The band gap of AgAl0.2Ga0.8O2 is 2.31 eV.

ZnBi₂O₆ is characterized by a band gap of about 1.8 eV.

EuCu₃Fe₄O₁₂ possesses a band gap of about 0.12 eV.

Ca₃Mn₂O₇ is a semiconductor whose band gap is about 1.29 eV.

KGd(WO₄)₂ possesses a band gap of approximately 4.3 eV.

For iron(III) iodate, the band gap is 2.1 eV.